Researchers measured InPF6 (Fm-3m, 200 K) and found that its unit cell is a = 7.966 Å. Researchers measured BaTiO3 (P4mm, tetragonal perovskite, 300 K) and found that its unit cell is a = 3.99 Å. When Nb2O2F3 (C2/c) is measured, the unit cell is b = 5.161 Å. When Ba3Ga2N4 (Pnna) is measured, the unit cell is a = 6.201 Å, b = 10.511 Å, c = 10.07 Å, 18.23 Å³ per atom. When BH4C3O2 (P21/c, 100 K) is measured, the unit cell is 9.98 Å³ per atom. Researchers measured EuIr4In2Ge4 (I-42m) and found that its unit cell is a = 6.902 Å, c = 8.715 Å. When NaW6NCl18 (P63/m) is measured, the unit cell is a = 8.836 Å, c = 17.84 Å, 23.20 Å³ per atom. Researchers measured LiLa2HO3 (Immm) and found that its unit cell is a = 3.572 Å, b = 3.764 Å, c = 12.979 Å. When Rb2C12ON18H6 (C2/c) is measured, the unit cell is 13.28 Å³ per atom. When Mg1.98Li0.02Ge0.8Sn0.2 (Fm-3m) is measured, the unit cell is a = 6.465 Å. Researchers measured Ta0.25Nb0.75C (Fm-3m) and found that its unit cell is a = 4.464 Å. Researchers measured TmMgGa (P-62m) and found that its unit cell is a = 7.185 Å, c = 4.379 Å, 21.75 Å³ per atom.